Nb0.875Ti0.125 has a bandgap of 0 eV. It is a metal. It takes about 1.8 eV to lift an electron across the bandgap of K₇NbAs₄. What is the bandgap of NbPtGe? It has none, as it is a metal. NbBe₁₂ has a bandgap of 0 eV. It is a metal. NbP is metallic, so its bandgap is 0 eV. Ca₂Nb₂O₇ is a wide-gap material. Its bandgap is approximately 4.3 eV.